HfO₂ is known to have a band gap of approximately 5.8 eV.

It takes around 5.5 eV to lift an electron across the band gap of Lu₂O₃.

AgSbO₃ (ilmenite) ($E_g$ = 2.4 eV) is a semiconductor.

MoO₃ exhibits a band gap of 3.0 eV.

Nd₂Hf₂O₇ exhibits a band gap of 5.0 eV.

The accepted value for the band gap of NdVO₄ (zircon) is about 3.72 eV.